Bandgap
- Tl₆SeI₄: 1.86 eV
- (TaSe₄)₂I: 0.26 eV
- SbSeBr: 1.84 eV
- Zr₂SeC: 0 eV